Li0.8Zn0.2Ge1.8Ga0.2N3 is a wide-gap material. Its band gap is 3.54 eV. The band gap of LiGaS2 is 4.15 eV.